Table 4. Band gap of some solids
Material	Eg (eV)
Si3N4	5.05
SrTiN2	1.63
BN (hexagonal)	5.96
CaZn2N2	1.9
ThNCl	3.79
UN	0